The conduction band of LaFS0.11Se0.89 lies 2.23 eV above its valence band.

The gap in Cu₂BaSnSe₃S amounts to 1.55 eV.

LaS₃Y and Y₃GaS₆ have gaps of 2.0 and 2.88 eV, respectively.